{"formula": "Nb (Im-3m, 77 K)", "source": "experimental", "elastic constant C11 [GPa]": 250}